Laboratory data

composition	value (experimental) [%]
FePSe3 (R-3): Abrupt drop in the interlayer spacing (c axis) of FePSe3 as it leaves the R-3 phase at 7-8 GPa of hydrostatic pressure, at room temperature (positive means contraction; approximate)	9